[experimental] PbHf0.2Ti0.8O3 (P4mm, 300 K): unit cell = a = 3.94 Å, c = 4.1 Å
[experimental] AsPbClO2 (P212121): unit cell = a = 6.93 Å, b = 9.92 Å, c = 11.37 Å, 19.6 Å³ per atom
[experimental] TiO2 (I41/amd, anatase, 300 K): unit cell = a = 3.78 Å, c = 9.51 Å
[experimental] BC18Cl10F5 (P-1, 150 K): unit cell = 17.0 Å³ per atom